Experimental results

composition	transverse speed of sound (measured) [km/s]
Cr (Im-3m, polycrystal, 293 K)	4.005
Ca3Al2Si3O12 (Ia-3d, 295 K)	5.498
SnGa6Te10 (P3221, ceramic, 95% dense, filled beta-Mn type, SnAl6Te10 type, 298 K)	1.64
ZnTiNi2Sb2 (F-43m)	2.623
Ge0.94Bi0.06Te (R3m, doped, rhombohedral, 300 K)	1.849
MgO (Fm-3m, polycrystal, 308 K)	5.963
ZnSb (Pbca, polycrystal, 295 K)	2.206
Np (Pnma, polycrystal, 298 K)	2
MgSiO3 (R-3)	5.84
VSi2 (P6422)	5.535
Mn1.071Ag0.02Zn0.009Te (P63/mmc)	1.989
Cu2.88Ag0.12SbSe4 (I-42m, 95.9% dense, 295 K)	1.989
Ca(HO)2 (P-3m1)	3.08
Ti0.73Nb0.27 (Im-3m, beta (bcc))	2.349
YS (Fm-3m, from the elastic constants, on a single crystal)	3.18
Al2O3 (R-3c)	6.35
ZrSbIr (F-43m, polycrystal, 97% dense, 295 K)	2.486
ZrMo2 (Fd-3m, on a polycrystal)	2.76
Fe2.98O4 (Fd-3m, 99.5% dense)	3.28
ZnS (F-43m, from the shear modulus and density)	2.78
LiCoO2 (R-3m, roughly, at 95% of full density, by pulse-echo ultrasound, on a textured polycrystal)	4.09
Ag2S0.95Se0.05 (P21/c)	1.12
AlN (P63mc)	6.396
Mg3Bi2 (P-3m1)	1.52
Ba (Im-3m)	1.28
UO2 (Fm-3m, polycrystal)	2.77
Cu (Fm-3m, fcc)	2.326
Y3Al5O12 (Ia-3d)	4.95
CoSb3 (Im-3)	2.643
V3Si (Pm-3n, by ultrasound)	3.82
Ir (Fm-3m, polycrystal)	3.29
MgAg0.97Sb (I-4c2, 98% dense)	1.632